Measured properties

According to lab measurements, LuH6C6SNO8 (P21/c, 293 K) has a unit cell of 10.95 Å³ per atom. According to lab measurements, C14H10 (P21, 299 K) has a unit cell of a = 8.474 Å, b = 6.172 Å, c = 9.48 Å.